Antimony sulfide has a 1.7 eV band gap.

With a band gap of about 0.29 eV, Cu2.95SbSe4 is a narrow-gap material.

Cs3Bi1.6Sb0.4Br9 is a semiconductor with a band gap of around 2.52 eV.

For CsHgSbSe₃, $E_g$ = 1.65 eV.

$E_g$(Dy₄GaSbS₉) = 2.58 eV.

Consider Ce₃Pt₃Sb₄, which has a band gap of 0.08 eV.